Rb2Te is known to have a band gap of 3.3 eV.

For Rb4GeP4Se12, the band gap is approximately 2.0 eV.

The valence and conduction bands of RbBiS2 are separated by around 1.36 eV.

The band gap of RbH is 4.91 eV.

Consider Rb4Pb(PSe4)2, which has a band gap of about 2.22 eV.

RbAu(IO3)4 is a semiconductor whose band gap is around 2.5 eV.

The band gap of RbCu2VS4 is around 1.45 eV.

The valence and conduction bands of Rb3Ta2AsS11 are separated by 2.21 eV.

For Rb, the band gap is zero.

Rb2PtI6 has a 1.33 eV band gap.